Ti4AlN3 is a metallic conductor, and has no energy gap.

Another example is BaTi2O5, with an energy gap of approximately 3.4 eV.

What is the energy gap of Nb0.1Ti0.9? It has none, as it is a metal.

For AuTh2, the energy gap is zero.

For ThC, the energy gap is zero.

For Th, the energy gap is zero.

The valence and conduction bands of Th3P4 are separated by 0.43 eV.

Fe3Th7 is a metallic conductor, and has no energy gap.

K3Cu3Th2S7 has an energy gap of approximately 2.49 eV.

ThNi5 has an energy gap of 0 eV. It is a metal.